Mo4Ru2Se8
Energy gap: 1.3 eV

CH4N2O
Energy gap: 6.18 eV

Mg0.457Mn0.543SiN2
Energy gap: 3.6 eV

Bi2O2NCN
Energy gap: 1.8 eV